Band gap
- Cs2ZnGe3Se8: 2.31 eV
- cesium auride (CsAu): 2.5 eV
- CsCdGdSe3: 2.6 eV
- tetracesium lead hexabromide (Cs4PbBr6): 3.9 eV